chromium(III) bromide (CrBr3)
Band-gap energy: 1.48 eV

chromium(VI) oxide
Band-gap energy: 2.0 eV

silver chromate (Ag2CrO4)
Band-gap energy: 1.8 eV

CsBi2
Band-gap energy: 0 eV

Cs2TiI2Br4
Band-gap energy: 1.38 eV

CsCdInTe3
Band-gap energy: 1.78 eV